Ba₃Sc₂Cu₂S₂O₅'s bandgap is 3.27 eV. V₅O₉ is a narrow-gap material whose bandgap is around 0.2 eV. Consider Sn0.97Ni0.03O2, which has a bandgap of 3.76 eV. Mg₃Al₂Si₃O₁₂ is an insulator. Its bandgap is around 8.7 eV. LaORuP has no bandgap: it is a metal. Take the bandgap of BaCrO₄ to be 2.63 eV.